Reported measurements

Experiment gives TaCrGa (P63/mmc) a unit cell of c = 8.213 Å.

Experiments find that La5Ti2AgS5O7 (Pnma) has a unit cell of a = 19.593 Å, b = 3.996 Å, c = 18.297 Å, 17.91 Å³ per atom.

Experiments find that Fe0.76Co0.24 (Im-3m) has a unit cell of a = 2.866 Å.

Experiments find that Gd2BiO2 (I4/mmm, powder) has a unit cell of a = 3.918 Å.